Some typical values of the band gap are 0 eV for Ce2RhIn8, 0 eV for CrAsRh, 0 eV for UAlRh and 0 eV for LaRhIn5.